Forbidden gap
- gallium tantalate: 4.61 eV
- ZnGa₂GeN₄: 3.02 eV
- Er₃GaS₆: 3.08 eV
- Ba₄Ga₄SnSe₁₂: 2.16 eV